The bandgap is 3.3 eV in Ba2ZrTiO6, against 2.8 eV in indium sesquioxide (In2O3). Another example is Rb2LiVO4, with a bandgap of 3.8 eV. With a bandgap of 0.07 eV, CaV2O4 is a narrow-gap material.